Some typical values of the band gap are 0.89 eV for Sr3BiN, 0 eV for MnBi, 1.65 eV for CuBiS2, 2.25 eV for BiGdO3, 2.52 eV for Hg4BiS2Cl5 and 0.24 eV for Ge3Bi2Te6.